What is the forbidden gap of CeSF? It is around 2.08 eV.

Take the forbidden gap of NH4Be2BO3F2 to be 8.12 eV.

Consider U3F12(H2O), which has a forbidden gap of 3.8 eV.

For SnI2(O3F)2, E_g = 4.08 eV.

Take the forbidden gap of RbBe2BO3F2 to be 8.18 eV.

CsF (E_g = 9.9 eV) is an insulator.